{"formula": "La3Al11 (Immm, 773 K): Solubility limit of Y on the La sites of orthorhombic La3Al11 at 500 °C: the largest fraction x of La replaced by Y in (YxLa1-x)3Al11 that keeps the alpha-La3Al11 structure (the solid solution runs from x = 0 to this value)", "source": "experimental", "value [fraction of La replaced by Y]": 0.34}